Table 5. Bandgap of some solids
Material	E_g (eV)
Al0.28In1.72Se3	2.0
Na₂In₂GeSe₆	2.47
Ga1.2In0.8O3	3.82
In0.14Ga0.86Sb	0.55
In(PO₃)₃	5.6
CuInSnSe₄	0.71